- Au (Fm-3m): Surface energy of gold: energy cost per unit area of surface relative to the bulk (positive = costs energy), the thick-slab limit. Experimental literature value listed against (111); such values usually derive from surface tension at the melting point and are not face-resolved: value (experimental) 1.5 J/m2
- UO2 (Fm-3m, 1770 K): Surface energy of bulk UO2 at 1770 K (the thick limit; positive is a cost), ±0.2, from the experiments of Nikolopoulos and Schulz (1979). The source tabulates it against the (111) face, but it is not shown to be face-resolved: value (experimental) 0.9 J/m2
- ZrO2 (P42/nmc, powder): surface enthalpy of aggregated tetragonal ZrO2 nanocrystals, averaged over their faces, per total surface and interface area found from crystallite size: value (experimental) 0.9 J/m2